NaAlSi has a band gap of 0 eV. It is a metal. It takes approximately 1.4 eV to lift an electron across the band gap of Cu2Sn0.5Si0.5S3. SrAlSi is metallic, so its band gap is 0 eV. Os2Si3 is known to have a band gap of approximately 2.3 eV. Ta3Si is metallic, so its band gap is 0 eV. What is the band gap of Y4AlSiNO8? It is about 4.56 eV.